Eg(CsPbBr1.5Cl1.5) = 2.72 eV. The accepted value for the bandgap of CuPb₁₃Sb₇S₂₄ is around 1.44 eV. The conduction band of RbPb₂Br₅ lies about 3.51 eV above its valence band. Another example is Pb₁₉As₂₆S₅₈, with a bandgap of 1.59 eV. Pb0.97Sn0.03Se (Eg = 0.24 eV) is a narrow-gap material. Eg(CuLaPbS₃) = 1.5 eV.